Si (Fd-3m, (111) face) by measurement -> ionisation energy 5.1 eV
TiO2 (P42/mnm, (001) face) by measurement -> ionisation energy 7.4 eV
CsSnBr3 (Pm-3m, film, cubic perovskite) by measurement -> ionisation energy 5.8 eV
GaSb (F-43m, (110) face) by measurement -> ionisation energy 4.9 eV
ZrS1.2Se0.8 (P-3m1, (001) face) by measurement -> ionisation energy 6.7 eV
ZnTe (F-43m, (110) face) by measurement -> ionisation energy 5.8 eV